BiCuSeO is a semiconductor whose bandgap is approximately 0.8 eV. NbAgSe2O7 possesses a bandgap of 3.12 eV. Tin dioxide (SnO2) exhibits a bandgap of around 3.6 eV. Strontium chromate (SrCrO4)'s bandgap is approximately 2.44 eV. Bi7O5F11 exhibits a bandgap of about 4.05 eV. Eg(lanthanum vanadite (LaVO3)) = 1.1 eV.